compound, source, resistivity [μΩ cm]
"Y3Rh (Pnma, polycrystal, 300 K)", lab-measured, 300